Pu₂TeO₂
Band-gap energy: 0.65 eV

RbCaF₃
Band-gap energy: 10.9 eV

RbC₈
Band-gap energy: 0 eV

RbH
Band-gap energy: 4.91 eV

RbF
Band-gap energy: 10.3 eV

RbAuCl₄
Band-gap energy: 2.37 eV

RbSn₂Br₅
Band-gap energy: 3.08 eV

RbNi₂Se₂
Band-gap energy: 0 eV

RbBiGeS₄
Band-gap energy: 2.23 eV

Rb₂Sn₂S₈
Band-gap energy: 2.16 eV